What is the energy gap of CoSbS? It is 0.69 eV.

The valence and conduction bands of Ba2InSbSe5 are separated by 1.92 eV.

Mg3Sb1.5Bi0.5 is known to have an energy gap of about 0.28 eV.

SrCu2Sb2 is metallic, so its energy gap is 0 eV.